How wide is the band gap in strontium aluminate (SrAl2O4)? It's 6.5 eV.

Sr(ZnSb)2 is characterized by a band gap of 0.27 eV.

The band gap of Sr2V2Se3O13 (2.96 eV) is narrower than that of strontium gallium sulfide (SrGa2S4) (4.4 eV).

What is the band gap of SrCdSnSe4? It is approximately 1.54 eV.

Consider Sr2Cu(ClO)2, which has a band gap of 2.0 eV.